How wide is the energy gap in Na8Sn2(Ge2S6)2? It's 2.06 eV.

Another example is ZnPS3, with an energy gap of 3.4 eV.

La5Cu6.33O4S7 possesses an energy gap of approximately 2.0 eV.

Osmium disulfide is known to have an energy gap of 2.0 eV.